Reported measurements

Experiment gives Zn0.97Mg0.014Fe0.01Ca0.006CO3 (R-3c, at 671 nm, in the basal plane) a refractive index of 1.8.
Experiment gives Al2SiO5 (Pnnm, at 589 nm, greatest principal value) a refractive index of 1.6.